Lanthanum oxide iodide is a wide-gap material whose band gap is 4.82 eV. Consider SnWO4 (α), which has a band gap of 1.7 eV. BiCuSO is a semiconductor whose band gap is 1.07 eV. Ca3SiO's band gap is 0.87 eV. Neodymium oxide's band gap is approximately 4.6 eV. Ferric iodate ($E_g$ = 2.1 eV) is a semiconductor.